GeTa3
Band gap: 0 eV

Tl2GeS3
Band gap: 2.3 eV

BaAlGe
Band gap: 0 eV

GeSbBiTe4
Band gap: 0.2 eV

Cs2ZnGe3Te8
Band gap: 1.07 eV

Cu2.10Zn1.02Ge0.77Si0.20Se4
Band gap: 1.41 eV